GdRh₃C
Gap: 0 eV

URhIn₅
Gap: 0 eV

Pb₂Rh
Gap: 0 eV

Rh₂O₃ (I)
Gap: 1.4 eV